Some typical values of the band gap are 1.0 eV for NaZrCuSe3 and 2.29 eV for Na2Ga2SnS6.